Reported measurements

Cs2AgBiCl6 (Fm-3m, cubic double perovskite, 298 K) by measurement -> unit cell a = 10.79 Å
C10H8MnN6Se2 (C2/m, 293 K) by measurement -> unit cell 13.1 Å³ per atom